What is the band gap of Pb7Bi4Se13? It is 0.29 eV.

The accepted value for the band gap of Pb2VO2(SeO3)2Cl is 2.41 eV.

Tl4PbI6 is a semiconductor. Its band gap is about 2.35 eV.

For Pb3Zr5, the band gap is zero.